Gap
- LaBiSSeO: 0.5 eV
- Hf0.3Ti0.7Se2: 0.1 eV
- Cu2.95SbSe4: 0.29 eV
- BaFe1.79Se3: 0.3 eV
- AgBiSeO: 0.95 eV
- BaGa2SiSe6: 2.88 eV